HoSb (Fm-3m) by measurement -> unit cell a = 6.13 Å, 28.79 Å³ per atom
Na3GdB2O6 (P21/c, 293 K) by measurement -> unit cell 12.04 Å³ per atom
Co3Sn2S1.8Se0.2 (R-3m) by measurement -> unit cell a = 5.377 Å, c = 13.248 Å
C4H5Br (C2/c, 298 K) by measurement -> unit cell 11.16 Å³ per atom
Ca4As3 (Pbam, 150 K) by measurement -> unit cell a = 11.514 Å, b = 12.058 Å, c = 10.343 Å, 25.64 Å³ per atom
KNbO3 (Amm2, ceramic, orthorhombic perovskite, Amm2 setting, 300 K) by measurement -> unit cell a = 3.971 Å, b = 5.693 Å, c = 5.713 Å
Tb5Pt2In4 (Pbam, polycrystal, 295 K) by measurement -> unit cell a = 8.014 Å, b = 18.122 Å
C3H6P3ON4Cl3 (P-1, 120 K) by measurement -> unit cell 13.02 Å³ per atom
MnO2 (Pnma, 295 K) by measurement -> unit cell c = 4.513 Å
ReO3 (Pm-3m, film, 100 nm) by measurement -> unit cell a = 3.751 Å
Er5Pt2In4 (Pbam, polycrystal, 295 K) by measurement -> unit cell c = 3.594 Å
ZrTe6Cl6 (Pbcm) by measurement -> unit cell a = 10.954 Å, b = 10.852 Å, c = 13.245 Å, 30.28 Å³ per atom
Sc3Ir5B2 (P4/mbm) by measurement -> unit cell a = 9.526 Å, c = 3.048 Å
Mn4N0.8 (Pm-3m) by measurement -> unit cell a = 3.836 Å
NbSe2Br2 (P-1, 293 K) by measurement -> unit cell 26.08 Å³ per atom
CuSiO3 (R-3) by measurement -> unit cell a = 14.427 Å, c = 7.741 Å, 15.50 Å³ per atom